Cu0.75Ag0.2InTe2 ($E_g$ = 0.93 eV) is a semiconductor. Consider Ba3In2O5Cu2S0.5Se1.5, which has a band gap of around 1.44 eV. InNi3 has no band gap: it is a metal. For CuIn3Se5, the band gap is 1.21 eV.